| Compound | E_g (eV) |
|---|---|
| LaNiSn | 0 |
| Ge0.914Sn0.086 | 0.59 |